The band-gap energy is 0 eV for ThNi2B2C, 2.95 eV for KThCuS3, 0 eV for Os3Th7 and 0 eV for ThSi2.